Consider GeSnS3, which has a band gap of 2.23 eV. The conduction band of Ge0.914Sn0.086 lies about 0.59 eV above its valence band.